$E_g$(BiSbYO₄Cl) = 2.35 eV. CuAlBr₂Cl₂ exhibits a forbidden gap of 4.39 eV.